Experimental results

composition	value (lab-measured) [muB per Fe atom]
Cr (Im-3m): Localized magnetic moment of an Fe atom dissolved in antiferromagnetic Cr, at low temperature, from high-field magnetization	1.5